Table 7. Band-gap energy of some solids
Material	$E_g$ (eV)
Li2TeS3	1.95
AgIn5Te8 (alloy)	0.99